The band gap in InCuSnS4 amounts to approximately 1.52 eV. Gd2Ti2S2O5 has a 1.88 eV band gap.